Al2Ag2Bi2S3Cl8 is a semiconductor with a band gap of around 2.2 eV. CuBi2O4 is a semiconductor with a band gap of around 1.75 eV.